{"formula": "Bi (R-3m): Volume per atom of the bcc phase of Bi (high-pressure Bi-V), extrapolated to zero pressure by a Vinet fit to room-temperature compression data from 10 to 259 GPa; the volume itself, smaller than the 35.46 A^3 per atom of ambient R-3m Bi", "source": "measured", "value [A^3/atom]": 31.67}
{"formula": "Bi (R-3m, polycrystal): Volume per atom of bcc Bi (Bi-V), extrapolated to zero pressure by a Vinet fit to room-temperature data from 10 to 259 GPa; smaller than the 35.46 A^3 of R-3m Bi at ambient pressure", "source": "measured", "value [A^3/atom]": 31.67}